PbTl₂ is a metallic conductor, and has no band gap.

Tl₄PbSe₃ exhibits a band gap of 0.34 eV.

Tl₂HgGeSe₄ exhibits a band gap of about 1.28 eV.

Tl0.8In0.8Sn0.2Se2 is a semiconductor. Its band gap is around 1.79 eV.

AgTlTe₂ is known to have a band gap of about 0.6 eV.

K₈Na₃Tl₁₃ has no band gap: it is a metal.

Tl₄PbTe₃ and AgTlS₂ have band gaps of 0.19 and 1.1 eV, respectively.

Tl₂Hg₃S₄ ($E_g$ = 2.05 eV) is a semiconductor.

For Tl₆SI₄, the band gap is around 2.04 eV.